TbCo₉Si₄
Forbidden gap: 0 eV

YCoC
Forbidden gap: 0 eV

MnCr₂O₄
Forbidden gap: 2.5 eV

K₂Cr₃As₃
Forbidden gap: 0 eV